Q: What bulk modulus has been measured for Ag2Te (P21/c, powder, monoclinic beta-Ag2Te, 300 K)?
A: 66.48 GPa.

Q: What bulk modulus has been measured for Li3P (P63/mmc, powder, hexagonal Na3As-type, 300 K)?
A: 30 GPa.

Task: give the experimental result for PuSb (Fm-3m).
Answer: bulk modulus 68 GPa

Task: give the experimental result for V3Si (Pm-3n, 300 K).
Answer: bulk modulus 171 GPa

Q: What bulk modulus has been measured for Ca (Fm-3m)?
A: 18.4 GPa.

Q: What bulk modulus has been measured for Co3P2O8 (P21/c, powder, farringtonite-type monoclinic, 300 K)?
A: 75 GPa.

Task: give the experimental result for Ni2SiO4 (Pnma, olivine, 300 K).
Answer: bulk modulus 163 GPa

Task: give the experimental result for KMgF3 (Pm-3m, powder, cubic perovskite).
Answer: bulk modulus 71.2 GPa

Task: give the experimental result for Al2SiO5 (Pnnm).
Answer: bulk modulus 144.2 GPa

Q: What bulk modulus has been measured for TiN (Fm-3m, film)?
A: 318.3 GPa.

Task: give the experimental result for K2Mg(CO3)2 (R-3m).
Answer: bulk modulus 57 GPa

Task: give the experimental result for C42H28 (Cmce).
Answer: bulk modulus 9.17 GPa

Task: give the experimental result for AlPO4 (Cmcm).
Answer: bulk modulus 118 GPa

Task: give the experimental result for Re3B (Cmcm, powder, orthorhombic Re3B).
Answer: bulk modulus 320 GPa

Task: give the experimental result for Be3Al2Si6O18 (P6/mcc, beryl, hexagonal).
Answer: bulk modulus 180 GPa

Task: give the experimental result for Os2B3 (P63/mmc, 295 K).
Answer: bulk modulus 402 GPa